Nickel antimonide sulfide has no energy gap: it is a metal. K(NiSe)₂ is a metal, with no energy gap.